| compound | Vickers hardness [GPa], measured |
|---|---|
| MnCo2Si (Fm-3m, polycrystal, load 9.806 N) | 7.9 |
| TlHgAsS3 (Cmce, load 0.098 N) | 0.29 |
| Cu0.952Pt0.990Rh0.012Pb0.004As1.068S1.974 (Cmc21) | 1.7 |
| Sb2S3 (Pnma, load 0.98 N) | 0.58 |